Band gap
- BeAu: 0 eV
- Au0.5Pt0.5: 0 eV